Bi3Re3O11 has no band gap: it is a metal. The band gap of sodium trioxovanadate(V) (NaVO3) is 3.1 eV. Barium calcium tungsten oxide is known to have a band gap of 3.6 eV. Manganese chromite (MnCr2O4) exhibits a band gap of approximately 2.5 eV. It takes 3.35 eV to lift an electron across the band gap of zinc(II) oxide (ZnO). Take the band gap of Sr2MnGe2O7 to be 3.5 eV. Sr2InSbO6 is characterized by a band gap of about 4.2 eV. MgCu2O3 has a band gap of around 1.0 eV. For lutetium disilicate (Lu2Si2O7), the band gap is approximately 7.15 eV. How wide is the band gap in C14H14N2O2? It's 2.5 eV.